It takes 3.27 eV to lift an electron across the band gap of Li0.5Zn0.5Ge1.5Ga0.5N3.

The band gap of YbCuGe is 0 eV, as it is metallic.

Pb2GeSe4 has a band gap of around 1.42 eV.

Uranium digermanide (UGe2) has a band gap of 0 eV. It is a metal.

Another example is Li2GeTeO6, with a band gap of approximately 4.65 eV.

YGeAu has a band gap of 0 eV. It is a metal.